| Material | Energy gap (eV) |
|---|---|
| Si2Al4O4N4 | 5.0 |
| Fe2TiO5 | 2.2 |